How wide is the bandgap in CuTe2Cl? It's approximately 1.2 eV.

The bandgap of Cu3Al2 is 0 eV, as it is metallic.

It takes around 2.06 eV to lift an electron across the bandgap of BaScCuS3.

The bandgap of CuAl0.5Ga0.5O2 is approximately 2.84 eV.

Another example is CuGaSSe, with a bandgap of 2.08 eV.

For copper diselenide, the bandgap is zero.

With a bandgap of around 0.89 eV, Cu0.55Ag0.4InTe2 is a semiconductor.

Copper antimony diselenide is characterized by a bandgap of approximately 1.1 eV.

Cu0.11Li0.89GaO2 is characterized by a bandgap of 3.0 eV.

The conduction band of Sr2InO3CuSe lies about 1.88 eV above its valence band.